HfMo₂ has no band gap: it is a metal. The band gap is 15.0 eV in H₂, against 5.8 eV in HfO₂. It takes 4.28 eV to lift an electron across the band gap of BiB₂O₄(OH). The band gap of C₂₄H₅₆BiI₉N₄ is about 1.58 eV. The band gap in C₁₀H₈ amounts to 5.0 eV. MoH₂Te₂O₈ (Eg = 3.39 eV) is a wide-gap material. It takes around 3.1 eV to lift an electron across the band gap of Ba1.724H2.447Cl. CH₆BF₄N₃ exhibits a band gap of 6.42 eV. NaH₃(SeO₃)₂ has a band gap of 4.95 eV.